KCuLa₂S₆ exhibits a bandgap of approximately 2.4 eV.

Na0.3K0.7Ag2PS4 and K₂Cd(SeO₃)₂ have bandgaps of 2.89 and 4.77 eV, respectively.

Take the bandgap of KSrCO₃F to be 6.36 eV.